The gap of YMo6S8 is 0 eV, as it is metallic. YRuO3 ($E_g$ = 0.07 eV) is a narrow-gap material.